Band gap
- antimony selenoiodide: 1.7 eV
- SrCdGeSe4: 1.9 eV
- Cd5Te4Se: 1.43 eV
- rhodium diselenide: 0.6 eV
- Se (hexagonal): 1.8 eV
- K4Hf3Se14: 2.02 eV